- Na5HfAs3 (P21/c): unit cell (measured) 24.48 Å³ per atom
- TbNiBi (F-43m, polycrystal): unit cell (measured) a = 6.413 Å
- Ba7SiB3BrO13 (P63mc, 296 K): unit cell (measured) a = 11.279 Å, c = 7.324 Å, 16.14 Å³ per atom
- GaSe (P63/mmc): unit cell (measured) a = 3.76 Å, c = 15.94 Å
- Ti6Sn5 (P63/mmc): unit cell (measured) a = 9.248 Å, c = 5.69 Å, 19.16 Å³ per atom
- Sn0.99Sb0.01O2 (P42/mnm, doped, cassiterite (rutile)): unit cell (measured) c = 3.195 Å
- FeH4Cl2O2 (C2/m): unit cell (measured) 12.57 Å³ per atom
- C4H6O (C2/c, 200 K): unit cell (measured) a = 15.502 Å, b = 9.066 Å, c = 8.653 Å
- HfW2 (Fd-3m): unit cell (measured) a = 7.571 Å, 18.08 Å³ per atom
- Si (Cmcm, powder): unit cell (measured) a = 3.818 Å, b = 10.692 Å, c = 12.637 Å
- ScSi (Cmcm, powder): unit cell (measured) a = 3.988 Å, b = 9.882 Å, c = 3.659 Å
- TbP (Fm-3m, powder): unit cell (measured) a = 5.69 Å
- NaLaS2O8 (P-1): unit cell (measured) 12.27 Å³ per atom
- Dy2Pd1.25Ge2.75 (P6/mmm): unit cell (measured) a = 4.23 Å
- Eu2Mg3Cu9As7 (P-6, 296 K): unit cell (measured) a = 10.041 Å, c = 4.036 Å
- C28H22O2S4 (P21/c, 293 K): unit cell (measured) a = 10.771 Å, b = 5.514 Å, c = 20.877 Å